BaCoSO is a semiconductor with a gap of 1.3 eV. UCoGa is metallic, so its gap is 0 eV. YCo9Si4 has a gap of 0 eV. It is a metal. CoGe2 is a metal, with no gap. Take the gap of Co2GeO4 to be 3.16 eV. Ce2CoIn8 is a metal, with no gap. PuCoGa5 is metallic, so its gap is 0 eV. Going from CoP3 to CoCr2O4, the gap rises from 0.43 eV to 2.5 eV. CoTa2O6 possesses a gap of around 3.22 eV.